In2FeS4
Gap: 1.38 eV

Rb2InP2S7
Gap: 3.23 eV

SrScCuS3
Gap: 2.24 eV

CaFeOS
Gap: 1.43 eV

barium monosulfide
Gap: 3.8 eV

tantalum trisulfide (TaS3)
Gap: 0.14 eV